Band-gap energy
- copper(II) metaborate (CuB₂O₄): 4.0 eV
- CuZn: 0 eV
- Cu1.10Ga1.09Ge0.91S4: 2.49 eV
- Cu1.92Zn0.98Ge0.18Si0.85Se4: 1.95 eV